The band gap is 4.13 eV for neodymium indate (NdInO3), 0 eV for neodymium(II) oxide, 4.4 eV for CsNdTa2O7, 4.28 eV for Nd2SO2, 3.8 eV for NGO and 0 eV for NdOs4As12.